LaRu4P12 is a metal ($E_g$ = 0 eV).

Ir2La is metallic, so its band gap is 0 eV.

For LaOs2, the band gap is zero.

LaMg3 is metallic, so its band gap is 0 eV.

The accepted value for the band gap of LaGdCuO4 is about 1.8 eV.

Another example is SrLa4Ti4O15, with a band gap of about 3.82 eV.